Experiments find that V3Ge (Pm-3n, 300 K) has an elastic constant C12 of 104.2 GPa.
Experiments find that YAl3(BO3)4 (R32, 295 K) has an elastic constant C12 of 211.4 GPa.
Experiments find that Cs2AgBiBr6 (Fm-3m, 293 K) has an elastic constant C12 of 19.4 GPa.
Experiments find that Ca (Fm-3m) has an elastic constant C12 of 18.22 GPa.
Experiments find that NaAl(SiO3)2 (C2/c) has an elastic constant C12 of 94 GPa.
Experiment gives Fe85.38Ga14.6B0.02 (Im-3m) an elastic constant C12 of 140.2 GPa.
Experiments find that GaP (F-43m) has an elastic constant C12 of 62 GPa.
Experiments find that YAg (Pm-3m, 300 K) has an elastic constant C12 of 54 GPa.
Experiment gives SrF2 (Fm-3m, 300 K) an elastic constant C12 of 42.98 GPa.
Experiment gives BaClF (P4/nmm) an elastic constant C12 of 28.2 GPa.
Experiments find that Te (P3121) has an elastic constant C12 of 8 GPa.
Experiments find that MgSiO3 (R-3) has an elastic constant C12 of 153 GPa.
Experiments find that CdF2 (Fm-3m) has an elastic constant C12 of 66.7 GPa.
Experiments find that ZrN (Fm-3m, 295 K) has an elastic constant C12 of 88 GPa.
Experiment gives Fe0.94O (Fm-3m) an elastic constant C12 of 121 GPa.
Experiment gives Hf (P63/mmc) an elastic constant C12 of 77 GPa.